What is the band gap of PbS? It is 0.41 eV.

The band gap of Pb0.9Cd0.1I2 (2.4 eV) is narrower than that of PbSnF4 (3.5 eV).

Pb2Se2O7 has a band gap of 3.49 eV.